Nb5OPt3 is a metal, with no band gap.

The band gap of GeNb2 is 0 eV, as it is metallic.

Nb6C5 has a band gap of 0 eV. It is a metal.

The band gap of Ba3NaN is 0 eV, as it is metallic.

NaLiZnS2 (E_g = 3.41 eV) is a wide-gap material.

The band gap in Na2ZnSe2 amounts to about 2.9 eV.

NaCl is an insulator. Its band gap is 8.7 eV.

Take the band gap of NaInS2 to be about 2.3 eV.

Take the band gap of NaYbSe2 to be about 1.9 eV.

Na is a metal, with no band gap.